Rubidium hexaiodoplatinate(IV) (Rb₂PtI₆) is a semiconductor. Its band gap is around 1.33 eV.

Consider antimony sulfide iodide (SbSI), which has a band gap of 1.84 eV.

It takes approximately 2.62 eV to lift an electron across the band gap of Cs₂SnI₂Cl₂.

Take the band gap of cesium germanium triiodide (CsGeI₃) to be 1.6 eV.

Consider TlSn₂I₅, which has a band gap of approximately 2.14 eV.

Holmium sesquioxide has a wider band gap (5.3 eV) than TlPb₂Br₃I₂ (2.53 eV).

The valence and conduction bands of holmium manganite are separated by around 1.35 eV.

Cu₃HoS₃ has a band gap of about 1.65 eV.

The band gap in holmium orthoniobate (HoNbO₄) amounts to 4.93 eV.